Some typical values of the energy gap are 1.0 eV for YP, 2.01 eV for Ag₆PS₅Cl, 2.2 eV for Cu₆PS₅Br, 3.91 eV for Li₆PS₅I, 1.29 eV for SrCd₂P₂, 0.08 eV for CeRu₄P₁₂, 0.3 eV for P (black), 8.1 eV for YPO₄, 0 eV for MoP and 0.55 eV for Cd₃P₂.